Experimental results

In the laboratory, Cs2CoCl4 (Pnma, give or take 0.4, at 0.08 K, by neutron diffraction, on a single crystal, for Co) shows an ordered moment of 1.7 μB.